Experimental results

Measurements on CdS (P63mc, at 1400 nm, along c, 295 K) yield a refractive index of 2.321. By experiment, one obtains for Rb2CrO4 (Pnma, powder, at 589 nm, greatest principal value) a refractive index of 1.759. By experiment, one obtains for PbWO4 (I41/a, at 632.8 nm, in the basal plane) a refractive index of 2.234. By experiment, one obtains for N2H4O3 (Pmmn, powder, at 589 nm, middle principal value) a refractive index of 1.612.